| Material | Eg (eV) |
|---|---|
| Ti0.997V0.003O2 | 3.16 |
| Zn3Pb3TeV2O14 | 3.68 |